The band gap of BMo₂ is 0 eV, as it is metallic.

The conduction band of Mo₄Ru₂Se₈ lies 1.3 eV above its valence band.

K0.3MoO3 and silver dimolybdate have band gaps of 0.15 and 2.63 eV, respectively.